| Crystal | Band gap (eV) |
|---|---|
| MnGa4 | 0 |
| manganese silicon nitride | 3.5 |
| Ca3Mn2O7 | 1.29 |
| manganese diboride (MnB2) | 0 |
| Co2MnGe | 0 |
| barium manganese arsenide | 0.86 |
| Mn4Ta2O9 | 3.5 |
| Yb(MnSb)2 | 0.4 |
| BiMnVO5 | 1.8 |
| IrMn3 | 0 |